Measured properties

## KAlP4O12 (C2/m, 296 K)
Experimental results
unit cell: 14.05 Å³ per atom

## BMo (I41/amd)
Experimental results
unit cell: a = 3.105 Å, c = 16.97 Å, 10.23 Å³ per atom

## InP (F-43m, powder, zinc blende)
Experimental results
unit cell: a = 5.86 Å

## Ba2CaTeO6 (Fm-3m, cubic double perovskite (elpasolite type), 293 K)
Experimental results
unit cell: a = 8.354 Å

## Lu2Ti2O7 (Fd-3m, cubic pyrochlore, 0 K)
Experimental results
unit cell: a = 10.024 Å

## CaCrSi4O10 (P4/ncc)
Experimental results
unit cell: a = 7.378 Å, c = 15.119 Å, 12.86 Å³ per atom

## Eu(CoAs)2 (I4/mmm, powder, 295 K)
Experimental results
unit cell: a = 3.967 Å, c = 11.063 Å

## PtSbSe (P213)
Experimental results
unit cell: a = 6.33 Å

## H2C2O (P21, 262 K)
Experimental results
unit cell: 10.77 Å³ per atom

## NbH8N2OF5 (Cc, 198 K)
Experimental results
unit cell: 9.11 Å³ per atom

## YAg (Pm-3m)
Experimental results
unit cell: a = 3.61 Å, 23.52 Å³ per atom

## CdGeAs2 (I-42d)
Experimental results
unit cell: a = 5.93 Å, c = 11.22 Å

## K2PdC2 (P-3m1, powder, 295 K)
Experimental results
unit cell: c = 5.287 Å

## NaGa4 (I4/mmm)
Experimental results
unit cell: a = 4.23 Å, c = 11.272 Å, 20.17 Å³ per atom

## YNi3.5Ga1.5 (P6/mmm)
Experimental results
unit cell: a = 4.984 Å, c = 4.046 Å

## Cr2Fe3As2C19O19 (P-1, 293 K)
Experimental results
unit cell: 16.22 Å³ per atom

## GdZn (Pm-3m)
Experimental results
unit cell: a = 3.618 Å, 23.68 Å³ per atom

## Ti0.96Gd0.04O2 (I41/amd, nanostructure)
Experimental results
unit cell: a = 3.799 Å, c = 9.477 Å

## Ag2SrV4O12 (P4/nbm, powder)
Experimental results
unit cell: a = 10.626 Å, c = 4.979 Å

## Zn0.8Cu0.2Cr2O4 (Fddd, orthorhombic Jahn-Teller distorted spinel, 5.9 K)
Experimental results
unit cell: a = 8.245 Å, b = 8.358 Å, c = 8.341 Å

## Gd3NiGe2 (Pnma)
Experimental results
unit cell: c = 11.328 Å

## CaFeO3 (Pnma, 293 K)
Experimental results
unit cell: a = 5.348 Å, b = 7.573 Å, c = 5.348 Å

## Sb2H6C3OF14 (Cmc21, 171 K)
Experimental results
unit cell: a = 9.293 Å, b = 12.456 Å, c = 11.548 Å, 12.85 Å³ per atom

## CsHgAsSe3 (P21/c, 296 K)
Experimental results
unit cell: 31.83 Å³ per atom

## Mn0.8Fe0.2CoGe (P63/mmc, 295 K)
Experimental results
unit cell: c = 5.28 Å

## C2H3O2 (P21/c, 298 K)
Experimental results
unit cell: 8.92 Å³ per atom

## Na4SnS4 (P-421c, 296 K)
Experimental results
unit cell: a = 7.842 Å

## SrHgPb (P63mc)
Experimental results
unit cell: a = 4.995 Å, c = 8.172 Å

## Sc2Cu2Ge4O13 (P21/m)
Experimental results
unit cell: 12.42 Å³ per atom

## CH2O (P212121)
Experimental results
unit cell: a = 5.49 Å, b = 8.422 Å, c = 9.345 Å, 9.00 Å³ per atom

## Re0.54Ru0.46 (P63/mmc)
Experimental results
unit cell: a = 2.737 Å, c = 4.361 Å

## SmB2C2 (P4/mbm, polycrystal)
Experimental results
unit cell: c = 3.696 Å